## BaTiO3 (R3m, polycrystal): Peak relative permittivity against temperature, at the diffuse rhombohedral-to-cubic transition, with 15% of Ti replaced by Zr (higher than the peak of about 13626 at the Curie point of pure BaTiO3 ceramic)
Measured results
value: 21023 1 (relative permittivity)